The band gap of Ca3Mn2O7 (1.29 eV) is narrower than that of Nd2O3 (4.6 eV).

For Ba2Mn2Sb2O, the band gap is approximately 0.59 eV.

Ag2Nb4O11 is a wide-gap material whose band gap is about 3.1 eV.